Bandgap
- AgAlTe₂: 2.27 eV
- Li₅AlSe₄: 3.65 eV
- Th₃Al₂: 0 eV
- Pd₂ZrAl: 0 eV
- AgAlSe₂: 2.55 eV
- NpAl₂: 0 eV